Experimental results

C2H3N (P21/c, 201 K) | measured | unit cell a = 4.102 Å, b = 8.244 Å, c = 7.97 Å
BaEu2CuO5 (P4/mbm, powder, 295 K) | measured | unit cell a = 6.605 Å, c = 5.79 Å
SrPd2Ge2 (I4/mmm) | measured | unit cell a = 4.409 Å, c = 10.127 Å
Sr2GaTaO6 (I4/m, powder) | measured | unit cell c = 7.897 Å
ThTlCuSe3 (Cmcm, 100 K) | measured | unit cell a = 4.168 Å, b = 14.223 Å, c = 10.848 Å, 26.79 Å³ per atom
BaAg2GeSe4 (I222) | measured | unit cell a = 7.058 Å, b = 7.263 Å, c = 8.253 Å, 26.44 Å³ per atom
C9H8BrF3N2S (P21, 293 K) | measured | unit cell 11.80 Å³ per atom
Mg0.3Cd0.7CO3 (R-3c) | measured | unit cell a = 4.834 Å, c = 15.943 Å
H5C3N3O2 (Pbca, 293 K) | measured | unit cell a = 6.492 Å, b = 14.84 Å, c = 9.891 Å, 9.16 Å³ per atom
Ca2Sm8(SiO4)6O2 (P63/m, powder, hexagonal oxyapatite, 295 K) | measured | unit cell a = 9.467 Å, c = 6.948 Å
EuNiGe3 (I4mm, powder) | measured | unit cell a = 4.338 Å, c = 9.895 Å
RhSn4 (P3121, 300 K) | measured | unit cell a = 6.784 Å, c = 8.616 Å
SrPt4P6 (C2/c) | measured | unit cell c = 11.428 Å
CsTa6PbCl18 (P-31c) | measured | unit cell a = 9.267 Å, c = 17.249 Å, 24.67 Å³ per atom
Cs2MgCl4 (Pnma) | measured | unit cell a = 9.777 Å, b = 7.514 Å, c = 13.234 Å, 34.72 Å³ per atom
Ca21Mn4Sb18 (C2/c, 90 K) | measured | unit cell 28.57 Å³ per atom
ZrOs2 (P63/mmc) | measured | unit cell a = 5.189 Å, c = 8.526 Å, 16.57 Å³ per atom
Li3SbO4 (P2/c, 293 K) | measured | unit cell a = 5.146 Å, b = 6.079 Å, c = 5.129 Å
BaPt4As6 (C2/c) | measured | unit cell a = 8.688 Å, b = 8.333 Å, c = 11.971 Å
NiSnF6 (R-3) | measured | unit cell a = 5.152 Å, c = 13.763 Å
Ru0.954Co0.046Ge (P213, 293 K) | measured | unit cell a = 4.833 Å
K2ZnC4N4 (R-3c) | measured | unit cell a = 8.476 Å, c = 43.141 Å, 20.33 Å³ per atom
TlPF6 (Pa-3) | measured | unit cell a = 7.94 Å, 15.64 Å³ per atom
Sr4Ti5Si4O22 (C2/m) | measured | unit cell 12.09 Å³ per atom